Measurements on DyRh6Si4 (P-6m2, powder) yield a unit cell of a = 6.964 Å, c = 3.746 Å. By experiment, one obtains for KCuWS4 (I-4) a unit cell of a = 7.948 Å, c = 5.452 Å. Measurements on RhF4 (Fdd2, powder) yield a unit cell of b = 9.05 Å. By experiment, one obtains for VO2 (P21/c, monoclinic M1 (low-temperature insulating), 300 K) a unit cell of a = 5.764 Å, b = 4.539 Å, c = 5.393 Å. Measurements on CoFeBO4 (Pnma, 296 K) yield a unit cell of b = 3.12 Å. By experiment, one obtains for Al2Si2H4O9 (Cc) a unit cell of 9.68 Å³ per atom. By experiment, one obtains for Sr11Sb10 (I4/mmm, 130 K) a unit cell of a = 12.454 Å, c = 18.066 Å, 33.36 Å³ per atom. Measurements on SiS2 (I-42d) yield a unit cell of a = 5.42 Å, c = 8.718 Å.